For Sr₂ZnGe₂O₇, $E_g$ = 4.31 eV.

The conduction band of ZnS lies 3.67 eV above its valence band.